Forbidden gap
- Ba3Sc2Cu2Se2O5: 3.09 eV
- ScPt2: 0 eV
- ScV0.3P0.7O4: 3.94 eV
- CeScO3: 2.91 eV
- KSc(SeO3)2: 5.4 eV
- Ba2ScTaO6: 4.66 eV